| Compound | $E_g$ (eV) |
|---|---|
| Ag2CdGeS4 | 2.32 |
| Li2BaGeS4 | 3.66 |
| V2GeC | 0 |
| MnGe | 0 |
| MnCu2GeSe4 | 1.48 |
| GeTa3 | 0 |
| Ge10Rh4Y5 | 0 |
| Na2ZnGe2Se6 | 2.36 |
| GePb4Se5 | 0.35 |
| CdGeAs2 | 0.53 |